The band gap of Ta₂Ge is 0 eV, as it is metallic.

How wide is the band gap in K₄Ce₂Ta₁₀O₃₀? It's approximately 2.3 eV.

The valence and conduction bands of YTaN₂O are separated by 2.1 eV.

E_g(TlTaS₃) = 0.78 eV.